ScCuCa0.05O2 possesses a bandgap of 3.93 eV.

CaC₆ is a metal, with no bandgap.